Dicesium uranium hexachloride (Cs2UCl6) has a wider energy gap (3.17 eV) than Cs3Sb1.86Bi0.14Cl9 (2.88 eV).